Band gap
- InRh₂U₂: 0 eV
- Pt₃In₂: 0 eV
- TlInGe₂Se₆: 2.38 eV
- Ba3In2O5Cu2S1.5Se0.5: 1.65 eV
- CuCd₂InSe₄: 1.05 eV
- Ba₃In₂Cu₂Se₂O₅: 1.32 eV
- Ga0.2In0.8Sb: 0.23 eV
- Ga1.04In0.96P2: 1.9 eV
- indium(III) phosphide (InP): 1.35 eV
- CdIn₂Se₄ (α): 1.51 eV